{"formula": "CrBr3 (R-3, film, 2 layers, 4.2 K): Out-of-plane saturation magnetization per unit area of a ferromagnetic CrBr3 bilayer, both layers together (3 muB per Cr would give about 32 muB/nm^2)", "source": "measured", "value [muB/nm^2]": 26}